Some typical values of the band gap are 1.07 eV for TiS₃ and 1.95 eV for Li₂TeS₃.